Reported measurements

CdSe (P63mc): Spin quantum number S of each Ti atom substituting for Cd in Cd1-xTixSe with x = 0.0043, from magnetization measurements (S = 1 means two unpaired electrons, Ti2+) | measured | value 1 spin quantum number S per Ti atom